Table 5. Energy gap of some solids
Material	$E_g$ (eV)
Cs2SnI5.28Br0.72	1.29
NbNi2Sn	0